Cu2GeS1.2Se1.8
Bandgap: 1.26 eV

Cu2EuGeSe4
Bandgap: 1.74 eV

EuCu3Fe4O12
Bandgap: 0.12 eV

Cu3TaS4
Bandgap: 2.75 eV